Consider CuNb2O6, which has a band gap of approximately 1.9 eV.

Take the band gap of CuAl0.75Ga0.25O2 to be approximately 3.17 eV.